Hf0.75Nb0.25 is a metallic conductor, and has no band gap. The valence and conduction bands of CuNb3O8 are separated by 1.3 eV. What is the band gap of Nb0.6Ir0.4? It has none, as it is a metal. Nb2P5 is a metallic conductor, and has no band gap.